The forbidden gap is 2.28 eV for LaFS0.25Se0.75 and 1.3 eV for FePSe3.